With a bandgap of 1.82 eV, TiSnO3 is a semiconductor.

The valence and conduction bands of SrLa4Ti4O15 are separated by about 3.82 eV.